For Cu1.96Zn0.99Ge0.28Si0.74Se4, E_g = 1.86 eV.

LaFS0.25Se0.75 is characterized by a band gap of 2.28 eV.

The valence and conduction bands of Cu2.10Zn1.02Ge0.77Si0.20Se4 are separated by about 1.41 eV.

It takes around 1.2 eV to lift an electron across the band gap of ZrSe₂.

E_g(Li₂HgGeSe₄) = 2.27 eV.

The conduction band of KPbBiSe₃ lies around 0.58 eV above its valence band.

Another example is K₂HgSnSe₄, with a band gap of 2.01 eV.

CuGaS1.5Se0.5 is a semiconductor whose band gap is about 2.29 eV.

MnPSe₃ has a 2.27 eV band gap.

The valence and conduction bands of Tl₄PbSe₃ are separated by approximately 0.34 eV.